The forbidden gap in Sr₃MgSi₂O₈ amounts to 5.96 eV. Zn0.95Mg0.05O's forbidden gap is 3.26 eV.